In the laboratory, Nd2O3 (P-3m1, give or take 0.1, at 0.28 K, by neutron diffraction, on a polycrystal, for Nd) shows an ordered moment of 1.87 μB. According to lab measurements, Sr2Mn3Sb2O2 (I4/mmm, powder, for Mn, 4 K) has an ordered moment of 3.4 μB. In the laboratory, BaMn2Bi2 (I4/mmm, ThCr2Si2-type, for Mn, 4 K) shows an ordered moment of 3.83 μB. According to lab measurements, FeSO4F (C2/c, powder, for Fe, 2 K) has an ordered moment of 4.32 μB. According to lab measurements, HoPt (Pnma, polycrystal, for Ho, 4.2 K) has an ordered moment of 8.2 μB. In the laboratory, Nd(MnGe)2 (I4/mmm, for Nd, 2 K) shows an ordered moment of 2.3 μB. According to lab measurements, Nd3RuO7 (P21/m, give or take 0.16, the largest among the Nd sites, at 1.5 K, by neutron diffraction, on a powder, for Nd) has an ordered moment of 2.68 μB. In the laboratory, Pr(MnGe)2 (I4/mmm, for Mn, 2 K) shows an ordered moment of 2.8 μB. In the laboratory, TbCrO3 (Pnma, for Tb) shows an ordered moment of 8.38 μB. According to lab measurements, CuSeO3 (P21/c, the larger of two copper sites' moments, at 1.5 K, by neutron diffraction, on a powder and a single crystal, for Cu) has an ordered moment of 0.73 μB. According to lab measurements, NiC2(SN)2 (C2/m, powder, for Ni, 1.5 K) has an ordered moment of 1.75 μB. According to lab measurements, CeFeAsO (P4/nmm, by neutron diffraction, for Ce) has an ordered moment of 0.83 μB. In the laboratory, YMnO3 (P63cm, at 1.5 K, by neutron diffraction, on a powder, for Mn) shows an ordered moment of 3.09 μB. According to lab measurements, Co2Ti0.8V0.2Al (Fm-3m, for Co) has an ordered moment of 0.51 μB. According to lab measurements, Sr2MnCuSeO3 (P4/nmm, powder, for Mn) has an ordered moment of 3.76 μB. According to lab measurements, Bi0.85Sr0.15FeO2.925 (R3c, for Fe, 300 K) has an ordered moment of 4.06 μB.